MnGa₂S₄
Band gap: 3.47 eV

Ba3In2O5Cu2S1.5Se0.5
Band gap: 1.65 eV